Sc6NiTe2 has no forbidden gap: it is a metal. With a forbidden gap of around 0.62 eV, Ge30P16Te8 is a semiconductor. For FeTe2, the forbidden gap is 0.92 eV. TmTe is characterized by a forbidden gap of about 0.3 eV.